Reported measurements

As measured, Cs2MnF6 (Fm-3m, powder) is found to have a highest zone-centre phonon of 619 cm⁻¹.
As measured, LiAsF6 (R-3, powder) is found to have a highest zone-centre phonon of 712 cm⁻¹.
As measured, Ba2CuGe2O7 (P-421m, 300 K) is found to have a highest zone-centre phonon of 838 cm⁻¹.
Na2O2 (P-62m, powder) was studied experimentally, and its highest zone-centre phonon equals 793 cm⁻¹.
Ca(OH)2 (P-3m1, powder, portlandite) was studied experimentally, and its highest zone-centre phonon equals 3640 cm⁻¹.
As measured, MnTe (F-43m, 17 K) is found to have a highest zone-centre phonon of 190 cm⁻¹.
Ce2O3 (P-3m1, powder) was studied experimentally, and its highest zone-centre phonon equals 409 cm⁻¹.
LiV2O5 (Pnma, orthorhombic layered, 300 K) was studied experimentally, and its highest zone-centre phonon equals 1010 cm⁻¹.
CoCr2O4 (Fd-3m, at 300 K, by Raman spectroscopy) was studied experimentally, and its highest zone-centre phonon equals 688 cm⁻¹.
As measured, KBrF4 (I4/mcm) is found to have a highest zone-centre phonon of 530 cm⁻¹.
Sb2Te2Se (R-3m, rhombohedral tetradymite-type, 300 K) was studied experimentally, and its highest zone-centre phonon equals 168 cm⁻¹.
Co0.1Zn0.9Fe2O4 (Fd-3m) was studied experimentally, and its highest zone-centre phonon equals 682 cm⁻¹.
As measured, KZnF3 (Pm-3m, at room temperature, by infrared reflectivity, on a single crystal) is found to have a highest zone-centre phonon of 408 cm⁻¹.
As measured, C6Cl4O2 (P21/c, powder) is found to have a highest zone-centre phonon of 1690 cm⁻¹.
Nd2Sn2O7 (Fd-3m) was studied experimentally, and its highest zone-centre phonon equals 720 cm⁻¹.
KSeCN (P21/c, powder) was studied experimentally, and its highest zone-centre phonon equals 2070 cm⁻¹.
As measured, CaIr0.3Pt0.7O3 (Cmcm) is found to have a highest zone-centre phonon of 703 cm⁻¹.
As measured, LiMnO2 (Pmmn, powder) is found to have a highest zone-centre phonon of 657 cm⁻¹.
As measured, WP2 (C2/m) is found to have a highest zone-centre phonon of 508 cm⁻¹.
As measured, Ca0.92Mn0.08WO4 (I41/a, nanostructure) is found to have a highest zone-centre phonon of 902 cm⁻¹.
As measured, GeSb2Te4 (R-3m) is found to have a highest zone-centre phonon of 172 cm⁻¹.
BH2N (P43212, 105 K) was studied experimentally, and its highest zone-centre phonon equals 3440 cm⁻¹.
UPt3 (P63/mmc) was studied experimentally, and its highest zone-centre phonon equals 150 cm⁻¹.
As measured, PbClOH (Pnma) is found to have a highest zone-centre phonon of 3510 cm⁻¹.